formula & method & value [per mol% YO1.5] \\
\hline
ZrO2 (P42/nmc, powder): Decrease in the tetragonality c/(sqrt(2) a) of tetragonal ZrO2 for each 1 mol% YO1.5 (1% of Zr replaced by Y, with compensating oxygen vacancies); positive means the ratio falls, along a linear fit that starts from 1.02311 at zero Y & experiment & 0.001498 \\